{"formula": "SrSnO3 (Pnma, film, 11 nm): Direct optical gap (±0.1 eV) of SrSnO3 under biaxial in-plane compression that shrinks the cell volume by 2.9%, against 4.4 eV interpolated for no strain", "source": "experimental", "value [eV]": 4.9}
{"formula": "Cs2TeCl6 (Fm-3m, powder): Indirect optical (Tauc) gap at a pressure of 16.8 GPa, down from 2.57 eV at 0.4 GPa", "source": "experimental", "value [eV]": 2.34}
{"formula": "BaTiO3 (Pm-3m): Approximate depth below the conduction band bottom of the electron level of the singly charged O vacancy in reduced BaTiO3, as a thermal activation energy", "source": "experimental", "value [eV]": 0.55}
{"formula": "Zr (P63/mmc): Lower bound on the formation energy of one vacancy in hcp Zr (the true value is at least this; positive means it costs energy to form)", "source": "experimental", "value [eV]": 1.5}
{"formula": "KBr (Fm-3m, 77 K): Peak photon energy of the Tl+ A_T emission band (higher-energy part of the Stokes-shifted dopant doublet, excited in the A band) at 77 K in KBr with 1.00 mol% Tl on K sites", "source": "experimental", "value [eV]": 3.98}
{"formula": "La (Fm-3m): Formation enthalpy of one La vacancy in La metal (positive = costs energy), estimated from specific heat measurements", "source": "experimental", "value [eV]": 1}
{"formula": "MoSe2 (P63/mmc, film, 1 layer, 10 K): Photon energy of the broad sub-gap photoluminescence line that Cr doping adds to monolayer MoSe2 (implanted, about 0.003 Cr per formula unit), at 10 K under weak electron doping; it lies below the neutral exciton at about 1.637 eV and is assigned to recombination from a Cr-induced acceptor level to the valence band. The Cr site (Mo or Se) was not established", "source": "experimental", "value [eV]": 1.51}
{"formula": "CsI (Pm-3m, 9 K): Band gap at about 2 kbar of hydrostatic pressure and 9 K, where it passes through a maximum: it rises slightly from 6.139 eV at 80 bar, then falls with further pressure up to 6 kbar", "source": "experimental", "value [eV]": 6.145}